CsPbBr1.2Cl1.8 is characterized by a band gap of approximately 2.65 eV. Consider CsGaS₃, which has a band gap of about 2.78 eV. CsZnErTe₃ is known to have a band gap of around 2.12 eV. The valence and conduction bands of barium chromate are separated by 2.63 eV.